Reported measurements

composition	unit cell (lab-measured)
ZrV2O7 (Pa-3, powder, 300 K)	a = 8.779 Å
Pt0.97Rh0.03Bi2 (P31m, doped, trigonal (gamma), 293 K)	a = 6.577 Å, c = 6.148 Å
LaFe3B4O12 (R32)	a = 9.592 Å, c = 7.597 Å, 10.09 Å³ per atom
AgTe3 (R3m)	a = 8.645 Å, c = 5.272 Å, 28.44 Å³ per atom
Fe3C (Pnma)	a = 5.069 Å, b = 6.736 Å, c = 4.518 Å, 9.64 Å³ per atom
CaV3O7 (Pnma, 100 K)	a = 10.409 Å, b = 10.374 Å, c = 5.288 Å, 12.98 Å³ per atom
CuIn0.96Zn0.04Te2 (I-42d)	a = 6.216 Å, c = 12.397 Å
HC5SBrN3Cl (P21/c, 200 K)	15.42 Å³ per atom